CsMoO₃(IO₃) exhibits a band gap of approximately 3.1 eV. The accepted value for the band gap of Mo₄Ru₂Se₈ is 1.3 eV. ErMo₆Se₈ is a metallic conductor, and has no band gap. For Ca0.95Mn0.05MoO4, the band gap is 3.76 eV. For HoMo₆Se₈, the band gap is zero. TlMo₆O₁₇ has no band gap: it is a metal. InMo₃Se₃ is a metallic conductor, and has no band gap. CdMo₆S₈ is a metal, with no band gap. TlMo₆S₈ is metallic, so its band gap is 0 eV. What is the band gap of MoNiP? It has none, as it is a metal.